| Material | Eg (eV) |
|---|---|
| MgSiN₂ | 5.6 |
| Ge0.8Si0.2 | 0.86 |
| Mn₃Si | 0 |
| CePt₂Si₂ | 0 |
| BaMg₃SiN₄ | 4.0 |
| Mn₁₅Si₂₆ | 0.7 |
| Li₂CdSiS₄ | 3.76 |
| Cu₂MgSiS₄ | 3.2 |
| Al₂(FeSi)₃ | 0.18 |
| Nb₄NiSi | 0 |